The forbidden gap is 0 eV for CaKFe₄As₄ and 1.29 eV for Ca₃Mn₂O₇.